LiAg3(RuO3)2 is a narrow-gap material whose energy gap is 0.1 eV. Take the energy gap of CeV2BiO8 to be 1.69 eV. Lithium ditungstate possesses an energy gap of 4.03 eV. Bi2MoO6 and C24H26N2O2S2 have energy gaps of 2.7 and 2.74 eV, respectively. Ag2Ta4O11 is known to have an energy gap of 3.9 eV. Another example is Ba2DySbO6, with an energy gap of 4.52 eV. Silver carbonate possesses an energy gap of 2.5 eV. Take the energy gap of PbBiO2Cl to be around 2.55 eV. LaNb3O9 has an energy gap of approximately 3.22 eV.